What is the band gap of Zn0.59Be0.41Se? It is around 3.64 eV.

UBe13 is metallic, so its band gap is 0 eV.

Eg(CsBe2BO3F2) = 8.23 eV.

What is the band gap of BaBrI? It is 5.58 eV.

BaIn2Se4 is known to have a band gap of approximately 2.62 eV.

With a band gap of 2.49 eV, Cu2BaGeS4 is a semiconductor.

Eg(Ba(CuSe)2) = 1.63 eV.

The conduction band of Ba2ZrTiO6 lies 3.3 eV above its valence band.

The conduction band of BaPd(IO3)4 lies about 1.97 eV above its valence band.

Consider Ba2FeBiS5, which has a band gap of about 1.28 eV.